Energy gap
- Pt₂SnU₂: 0 eV
- uranium antimonide: 0 eV
- uranium digermanide: 0 eV
- uranium dialuminide (UAl₂): 0 eV
- UIrGa: 0 eV
- UCoGa₅: 0 eV
- USn₃: 0 eV
- Ru₂UZn₂₀: 0 eV
- UPb₃: 0 eV
- UTl₃: 0 eV